UPdSn is metallic, so its bandgap is 0 eV. ScPdSi has no bandgap: it is a metal. The conduction band of palladium diselenide (PdSe2) lies 0.4 eV above its valence band. Ta4Pd3Te16 has a bandgap of 0 eV. It is a metal.